Cu2PHO5 is a wide-gap material. Its bandgap is 3.2 eV.

What is the bandgap of Ag1.5Cu1.5PS4? It is 2.37 eV.

Cu2BaGeS4 exhibits a bandgap of about 2.49 eV.

The bandgap of BaCuSeF is around 3.0 eV.

Take the bandgap of Cu2ZnGeSe4 to be approximately 1.63 eV.

U3Cu3Sn4 has no bandgap: it is a metal.

With a bandgap of approximately 2.2 eV, BaCu3GaS4 is a semiconductor.

LiCu3TiSe4 is characterized by a bandgap of 1.86 eV.

Cu4Al3 is a metal (E_g = 0 eV).

It takes 2.45 eV to lift an electron across the bandgap of Cu2CdSiS4.